LaMg6Ga6S16 (Eg = 3.0 eV) is a semiconductor.

CeMg2 is a metal, with no band gap.

YMg2Cu9 has no band gap: it is a metal.

The valence and conduction bands of MgYb2S4 are separated by around 2.5 eV.

LiMgP is characterized by a band gap of approximately 2.43 eV.

MgSiN2 is characterized by a band gap of about 5.6 eV.

Mg3Sb2 is a semiconductor. Its band gap is 0.82 eV.

Cu3LuS3 is known to have a band gap of 1.5 eV.

With a band gap of approximately 2.06 eV, LuFeO3 is a semiconductor.

AgLu is a metallic conductor, and has no band gap.